Some typical values of the gap are 0 eV for CeB₂Rh₂C, 0 eV for dinickel boride, 0 eV for LuB₂C₂ and 0 eV for Nb₃B₄.